Cs2NaScI6 is known to have a gap of 3.1 eV. SnI2(O3F)2 is characterized by a gap of 4.08 eV. The gap of niobium(V) iodide is around 1.0 eV. Ho4O4Se3 is characterized by a gap of about 1.34 eV. The accepted value for the gap of HoFe0.5Cr0.5O3 is around 1.94 eV. Holmium orthochromite (HoCrO3) has a gap of around 3.29 eV. Holmium(III) sulfide has a 2.58 eV gap. The gap in holmium sesquioxide amounts to about 5.3 eV. What is the gap of holmium monobismuthide? It has none, as it is a metal. Hg3NbF6 is a metal, with no gap.